Hg5In2Te8's forbidden gap is 0.7 eV.

$E_g$(Hg7InS6Cl5) = 2.54 eV.

The forbidden gap in In0.4Ga1.6HgSe4 amounts to around 1.99 eV.

The accepted value for the forbidden gap of KHgAs is 0.14 eV.